Band gap
- Nb0.78Ta0.22CuO3: 1.97 eV
- Cu2BaSnSe4: 1.72 eV
- CuZr2: 0 eV
- Cu2O: 2.1 eV
- Ti0.96Cu0.04O2: 3.06 eV
- Cu3SbSe3: 0.95 eV